K2BaSnS4's band gap is 3.09 eV.

KYbSiS4 has a band gap of 2.34 eV.

The band gap in KZrCuSe3 amounts to around 0.9 eV.

KBa2Ta3O10 is characterized by a band gap of around 3.5 eV.

Another example is K2Ag2GeSe4, with a band gap of 2.0 eV.

For KIO3, Eg = 4.02 eV.